Measured properties

| formula | value [muB per Re], lab-measured |
|---|---|
| Sr2CrReO6 (Fm-3m, film, 200 K): Re orbital moment (positive is parallel to the Cr spin, opposite to the Re spin) at 200 K and 3.5 T near in-plane, not fully saturated, at 0.17% tensile (001) biaxial strain, the nominally relaxed reference of a strain series | 0.26 |